{"formula": "HgSe (F-43m)", "source": "experimental", "elastic constant C44 [GPa]": 22.7}
{"formula": "BaBrF (P4/nmm)", "source": "experimental", "elastic constant C44 [GPa]": 20.9}